BiMn2O5
Band gap: 1.2 eV

dibismuth trimolybdenum dodecaoxide
Band gap: 2.88 eV

Eu4O4Se3
Band gap: 1.26 eV

caesium metavanadate (CsVO3)
Band gap: 3.1 eV

Y2Ta2O5N2
Band gap: 2.2 eV

quicklime (CaO)
Band gap: 7.0 eV